InAs0.76P0.24 and Ag₆Ge₁₀P₁₂ have band gaps of 0.61 and 0.76 eV, respectively. The band gap in K₄GeP₄S₁₂ amounts to about 3.0 eV. It takes 0.73 eV to lift an electron across the band gap of LaCd₃P₃.